Rb₂HC₃N₃O₃ has a wider band gap (4.96 eV) than RbSb (0.88 eV).

It takes about 3.51 eV to lift an electron across the band gap of RbPb₂Br₅.

The band gap of Bi₂Rb is 0 eV, as it is metallic.

Rb₂PdC₂ is a semiconductor. Its band gap is 2.77 eV.

For Rb₂Hg₆S₇, E_g = 1.55 eV.